Bandgap
- iron silicon sulfide: 1.54 eV
- Pb2.8SBr1.8I1.9: 2.29 eV
- CsCu5S3: 1.41 eV
- Nb3S4: 0 eV